PbFe0.5Nb0.5O3
Band gap: 2.67 eV

Nb3Se5Cl7
Band gap: 1.49 eV

Nb3Sn2
Band gap: 0 eV

Nb3Ge
Band gap: 0 eV

Zr0.75Nb0.25B2
Band gap: 0 eV

Nb2CS2
Band gap: 0 eV

LiNb0.3Ta0.7O3
Band gap: 4.09 eV

NbI5
Band gap: 1.0 eV

Nb5GaSn2
Band gap: 0 eV

ScNb(PbO3)2
Band gap: 3.2 eV